Cu2I2Se6
Bandgap: 1.95 eV

Sc(IO3)3
Bandgap: 4.52 eV

Cs3ZnI5
Bandgap: 4.33 eV

Pb2.8SBr1.8I1.9
Bandgap: 2.29 eV

AgI (wurtzite)
Bandgap: 3.0 eV

Tl6SI4
Bandgap: 2.04 eV